Table 3. Band gap of some solids
Material	$E_g$ (eV)
cobalt titanium trioxide (CoTiO₃)	2.25
LiCu₃TiTe₄	1.34
calcium titanium trioxide	3.5
CsTi0.5W1.5O6	3.5
Ti0.99Sn0.01O2	3.32
Li₂TiTeO₆	3.67
KTiAsO₅	3.29
sodium hexatitanate	3.5
Cs2Sn0.5Ti0.5Br6	1.82
strontium titanium trioxide	3.2